Mn5SiB2
Band gap: 0 eV

SiSn2S4
Band gap: 2.0 eV